What is the band gap of PdMn? It has none, as it is a metal.

The band gap of PdSc is 0 eV, as it is metallic.

What is the band gap of YPd2B2C? It has none, as it is a metal.

The band gap of BiPd is 0 eV, as it is metallic.

Te2Pd is a metal, with no band gap.

Pd2HfAl has a band gap of 0 eV. It is a metal.

The band gap of PdGa5 is 0 eV, as it is metallic.

InPd has no band gap: it is a metal.

ErPdSb is a narrow-gap material. Its band gap is 0.28 eV.

La7Pd3 is a metal, with no band gap.